Some typical values of the bandgap are 0.86 eV for HgIn2Te4, 0.3 eV for Bi2Te2Se, 2.42 eV for ZnSe0.91Te0.09 and 0.89 eV for Cu0.55Ag0.4InTe2.